CuIn₅Se₈ (E_g = 1.32 eV) is a semiconductor.

The bandgap in Ga0.2In0.8P amounts to about 1.54 eV.

The bandgap in La₄InSbS₉ amounts to 2.07 eV.

Y₂InSbO₇ possesses a bandgap of 2.62 eV.

For Al0.44In0.56P, the bandgap is 2.33 eV.

Zn₂InGaO₅'s bandgap is 3.23 eV.

In₂Se₃ (R3m) is characterized by a bandgap of 1.35 eV.

For Ba₅In₄Bi₅, the bandgap is zero.

In0.75Tl0.25 is a metal (E_g = 0 eV).

The bandgap of InSn is 0 eV, as it is metallic.